Values from experiment

In the laboratory, La2.225Ca0.775Te4 (I-43d) shows a unit cell of a = 9.632 Å.

In the laboratory, CeNi4Sn2 (I-4c2) shows a unit cell of a = 7.753 Å, c = 7.869 Å, 16.89 Å³ per atom.

According to lab measurements, Al2Pt (Fm-3m) has a unit cell of a = 5.91 Å, 17.20 Å³ per atom.

In the laboratory, PrH3CSO7 (P41, 296 K) shows a unit cell of a = 6.988 Å, c = 11.737 Å, 11.02 Å³ per atom.

In the laboratory, Sn21H14Cl16O20 (R32) shows a unit cell of a = 10.018 Å, c = 44.03 Å, 17.97 Å³ per atom.

In the laboratory, BaH2N2O5 (P61) shows a unit cell of a = 7.07 Å, c = 17.886 Å, 12.90 Å³ per atom.

According to lab measurements, CeRu2PC (Cmcm) has a unit cell of a = 3.89 Å.

In the laboratory, KTeAu (P63/mmc) shows a unit cell of a = 4.646 Å, c = 9.744 Å, 30.36 Å³ per atom.

In the laboratory, ErPt (Pnma, polycrystal) shows a unit cell of a = 6.906 Å, b = 4.451 Å, c = 5.509 Å.

In the laboratory, Nd0.4Sm0.4Eu0.4Gd0.4Ho0.4Zr2O7 (Fd-3m, pyrochlore) shows a unit cell of a = 10.556 Å.

According to lab measurements, GdZn (Pm-3m) has a unit cell of a = 3.618 Å, 23.68 Å³ per atom.

In the laboratory, Pr3Ni1.56Sn7 (Cmmm, 295 K) shows a unit cell of a = 4.526 Å, b = 27.173 Å, c = 4.548 Å.

According to lab measurements, ZrSiSe (P4/nmm) has a unit cell of a = 3.624 Å, c = 8.36 Å, 18.30 Å³ per atom.

In the laboratory, SrGa2Ge2O8 (P21/c) shows a unit cell of 14.68 Å³ per atom.

In the laboratory, BaTi0.8Sc0.2O2.93 (P63/mmc, 6-layer polytype, 295 K) shows a unit cell of a = 5.773 Å, c = 14.157 Å.

According to lab measurements, La3IrO7 (Cmcm) has a unit cell of a = 11.21 Å, b = 7.498 Å, c = 7.611 Å.

In the laboratory, GdMgPt (P-62m) shows a unit cell of a = 7.38 Å, c = 4.09 Å, 21.44 Å³ per atom.

According to lab measurements, Fe2MnSn0.75Sb0.25 (P63/mmc) has a unit cell of a = 5.5 Å, c = 4.383 Å.

In the laboratory, Sc7Cl10 (C2/m) shows a unit cell of 23.71 Å³ per atom.

In the laboratory, FeAu8 (Fm-3m) shows a unit cell of a = 4.041 Å.

According to lab measurements, AgSbH6C4N2F6 (P21/c, 100 K) has a unit cell of 12.90 Å³ per atom.

According to lab measurements, PbS (C2/m) has a unit cell of 49.93 Å³ per atom.

According to lab measurements, Ta (P-4, beta-Ta, tetragonal sigma-phase type, 120 K) has a unit cell of a = 10.181 Å, c = 5.295 Å.

In the laboratory, CuBr (F-43m) shows a unit cell of a = 5.691 Å, 23.03 Å³ per atom.

In the laboratory, LaSeF (P4/nmm, powder) shows a unit cell of a = 4.14 Å, c = 7.17 Å.

In the laboratory, MgCr2O4 (Fd-3m, powder, cubic spinel) shows a unit cell of a = 8.333 Å.

According to lab measurements, Fe2MnSi (Fm-3m, powder, L2_1 full Heusler, 300 K) has a unit cell of a = 5.663 Å.

According to lab measurements, KRuO4 (I41/a, powder, 280 K) has a unit cell of a = 5.611 Å, c = 12.959 Å.

In the laboratory, Ti2P (P-62m) shows a unit cell of c = 3.459 Å.

According to lab measurements, Cs2P3Se6 (P21/c, 100 K) has a unit cell of 31.51 Å³ per atom.

According to lab measurements, BaFeF4 (Cmc21) has a unit cell of a = 4.24 Å.

According to lab measurements, Sc2Ir6B (Fm-3m, ordered double perovskite boride (boron-vacancy ordered, K2PtCl6-type arrangement)) has a unit cell of a = 7.965 Å.